Band gap
- RbCdCO3F: 5.35 eV
- Na3Sn2ClF6: 3.88 eV
- LaS0.254Se0.746F: 2.28 eV
- C16H22Cl6F2N2Sn: 4.24 eV
- CH6BF4N3: 6.42 eV
- NiF2: 9.0 eV
- LaF3: 9.7 eV
- BaCuSF: 3.2 eV
- ZnF2: 7.0 eV
- AgF2: 2.2 eV